K0.3MoO3 is a narrow-gap material with a bandgap of about 0.15 eV. It takes 5.8 eV to lift an electron across the bandgap of hafnium dioxide. Sr2Sb2S3O2 has a bandgap of 2.44 eV. The conduction band of NdCuTeO lies 2.26 eV above its valence band.